Task: give the experimental result for RbMnAs (P4/nmm, at 10.6 K, by neutron diffraction, on a powder).
Answer: direction of the moments along c

Task: give the experimental result for As2EuRu2 (I4/mmm, of the Eu moments, by Mössbauer spectroscopy, for Eu).
Answer: direction of the moments along c

Q: What direction of the moments has been measured for Nd2CuO4 (I4/mmm, of the Cu moments, in a noncollinear pattern, for Cu)?
A: along [100] and [010].

Q: What direction of the moments has been measured for CaV2O4 (Pnma, the mean of two collinear substructures 19° apart, at 4.2 K, by nuclear magnetic resonance, on a single crystal)?
A: along the 10.7 Å axis.

Q: What direction of the moments has been measured for SmFeO3 (Pnma, of the Fe moments, at 300 K, by neutron diffraction, on a single crystal, for Fe)?
A: along the 7.7 Å axis.

Q: What direction of the moments has been measured for Fe2Yb (Fd-3m, at a very low temperature, by Mössbauer spectroscopy)?
A: along [100].

Task: give the experimental result for As2PdU (P4/nmm, at 8.7 K, by neutron diffraction).
Answer: direction of the moments along c

Q: What direction of the moments has been measured for UTeO (P4/nmm, at 5 K, by neutron diffraction, on coaligned single crystals)?
A: along c.

Task: give the experimental result for K2NiF4 (I4/mmm).
Answer: direction of the moments along c

Task: give the experimental result for GdCuAs2 (P4/nmm, of the Gd moments, by resonant x-ray scattering, on a single crystal, for Gd).
Answer: direction of the moments along b

Task: give the experimental result for UN (Fm-3m, taking the order to be single-k).
Answer: direction of the moments along ⟨100⟩

Task: give the experimental result for SmAl3Pd2 (P6/mmm, at 1.7 K, from magnetisation curves, on a single crystal).
Answer: direction of the moments along c

Q: What direction of the moments has been measured for EuCo2P2 (I4/mmm, of the Eu moments, by neutron diffraction, for Eu)?
A: in the basal plane.

Q: What direction of the moments has been measured for MnB2 (P6/mmm, but tilted about 5° out of it, below 157 K, by neutron diffraction and NMR)?
A: in the basal plane.

Task: give the experimental result for La4Ni3O8 (I4/mmm, at 1.8 K, by neutron diffraction, on a single crystal).
Answer: direction of the moments along c

Task: give the experimental result for KMnF3 (I4/mcm, at 85 K, by neutron diffraction, on a powder).
Answer: direction of the moments along c

Q: What direction of the moments has been measured for MnRhP (P-62m, at 2 K, by magnetometry, on a single crystal)?
A: along c.

Q: What direction of the moments has been measured for NdTe (Fm-3m, at 4.2 K, by neutron diffraction)?
A: along [111].

Q: What direction of the moments has been measured for La2Mn2Se2O3 (I4/mmm, at 6 K, by neutron powder diffraction)?
A: along c.

Q: What direction of the moments has been measured for Er (P63/mmc, below 20 K)?
A: on a cone around c.

Q: What direction of the moments has been measured for CeIn7Pt2 (I4/mmm, at 2 K, by neutron diffraction, on a single crystal)?
A: in the basal plane.

Task: give the experimental result for CrPS4 (C2/m, at 3 K, by neutron diffraction, on a powder).
Answer: direction of the moments mainly along the 6.1 Å axis, with a small component along the 10.9 Å axis

Task: give the experimental result for Mn4Ta2O9 (P-3c1, at 1 K, by neutron diffraction, on a powder).
Answer: direction of the moments along c

Task: give the experimental result for UO2 (Fm-3m, in a 3-k structure).
Answer: direction of the moments along ⟨111⟩

Task: give the experimental result for NdFe3(BO3)4 (R32, turning in a long helix at lower temperatures, at 20 K, by spherical neutron polarimetry, on a single crystal).
Answer: direction of the moments in the basal plane

Task: give the experimental result for CoNdSi (P4/nmm, of the Nd moments, at 2 K, by neutron diffraction, on a powder, for Nd).
Answer: direction of the moments in the basal plane

Task: give the experimental result for Nd2O3 (P-3m1, at 0.28 K, by neutron diffraction, on a polycrystal).
Answer: direction of the moments in the basal plane, along b

Task: give the experimental result for TbOs2Si2 (I4/mmm, of the Tb moments, at 1.5 K, by neutron diffraction, for Tb).
Answer: direction of the moments along c

Task: give the experimental result for FeCuO2 (R-3m).
Answer: direction of the moments along c

Task: give the experimental result for FeF2 (P42/mnm).
Answer: direction of the moments along c

Q: What direction of the moments has been measured for TbSb (Fm-3m, at a low temperature, by neutron diffraction)?
A: along [111].

Task: give the experimental result for N2SU2 (P-3m1, at 4 K, by neutron diffraction).
Answer: direction of the moments along c